| Crystal | Band gap (eV) |
|---|---|
| BaNb2P2O11 | 3.55 |
| Ba3SiSe5 | 2.58 |
| Ba | 0 |
| Rb2Ba(MoO4)2 | 4.4 |
| BaO | 4.0 |
| Ba3Sc2Cu2S2O5 | 3.27 |